Measured properties

CrO2 (P42/mnm, film, 25 nm, (100) face, 300 K): Room-temperature (300 K, not ground-state) saturation moment per Cr of a 25 nm CrO2(100) film on TiO2, scaled to an assumed 2.0 muB at 10 K. It is lower than the 1.43 muB of a 100 nm film; the authors attribute the fall on thinning to greater substrate strain | measured | value 1.11 muB per Cr